What is the band gap of Eu₂Ga₃Ir? It has none, as it is a metal. B₂Ir₃Th is a metal (Eg = 0 eV).